RhTeCl
Band gap: 0.7 eV

ZnRh2O4
Band gap: 2.2 eV

RhBi2
Band gap: 0 eV

La3Rh4Sn13
Band gap: 0 eV